Going from Gd4Ti(SeO)4 to SnS0.8Se1.2, the forbidden gap rises from 0.38 eV to 1.53 eV. Consider PbSeO3, which has a forbidden gap of 3.17 eV. The forbidden gap in GaNb4Se8 amounts to 0.12 eV. Cs4HgSe4HO0.5 and Al2Se3 have forbidden gaps of 1.7 and 3.1 eV, respectively. For Li3Ge3Se6, the forbidden gap is 2.08 eV. GaSe possesses a forbidden gap of 2.05 eV. Going from Mo4Ru2Se8 to Na4MgGe2Se6, the forbidden gap rises from 1.3 eV to 2.53 eV.